{"formula": "Ca1.000Mg0.002Mn0.001Fe0.001Al0.004Ti0.001Si0.994O3 (P-1, at 589 nm, greatest principal value, 298 K)", "source": "measured", "refractive index": 1.631}
{"formula": "K2TiF6 (P-3m1, at 589 nm, in the basal plane)", "source": "measured", "refractive index": 1.475}
{"formula": "Si2N2O (Cmc21, at 589 nm, least principal value)", "source": "measured", "refractive index": 1.74}
{"formula": "BiI3 (R-3, at 1000 nm)", "source": "measured", "refractive index": 3.13}
{"formula": "TeO2 (P43212, at 632.8 nm, in the basal plane)", "source": "measured", "refractive index": 2.2597}
{"formula": "CaO2H2 (P-3m1, at 589 nm, in the basal plane)", "source": "measured", "refractive index": 1.574}
{"formula": "Si (Fd-3m, at 1500 nm, diamond cubic, 294 K)", "source": "measured", "refractive index": 3.4819}
{"formula": "Ga2O3 (Pna21, film, 273 nm, at 633 nm)", "source": "measured", "refractive index": 1.98}
{"formula": "CsNiCl3 (P63/mmc, at 589 nm, in the basal plane)", "source": "measured", "refractive index": 1.711}
{"formula": "KH2PO4 (I-42d, at 1045 nm, along c)", "source": "measured", "refractive index": 1.4601}
{"formula": "AlCl3H12O6 (R-3c, powder, at 589 nm, in the basal plane)", "source": "measured", "refractive index": 1.56}
{"formula": "TiO2 (P42/mnm, at 589 nm, along c)", "source": "measured", "refractive index": 2.8893}
{"formula": "SiC (P63mc, 4-layer polytype, at 589.3 nm, in the basal plane, 300 K)", "source": "measured", "refractive index": 2.6588}
{"formula": "GaP (F-43m, at 4000 nm)", "source": "measured", "refractive index": 3.0137}
{"formula": "K2Ca2S3O12 (P212121, powder, at 589 nm, middle principal value)", "source": "measured", "refractive index": 1.526}
{"formula": "NaBrO3 (P213, powder, at 589 nm)", "source": "measured", "refractive index": 1.611}